Dibismuth trimolybdenum dodecaoxide exhibits an energy gap of around 2.88 eV. Na2HC3N3O3 has a 5.06 eV energy gap.